Band-gap energy
- Ag₂SnSe₃: 0.81 eV
- MgAgSb: 0.16 eV
- AgAlSe₂: 2.55 eV
- CdAg: 0 eV